The bandgap of Sr(ZnGe)₂ is 0 eV, as it is metallic. $E_g$(Mg0.375Mn0.625GeN2) = 2.7 eV.